How wide is the band gap in Al0.28In1.72Se3? It's about 2.0 eV. Ti2InC is a metal, with no band gap.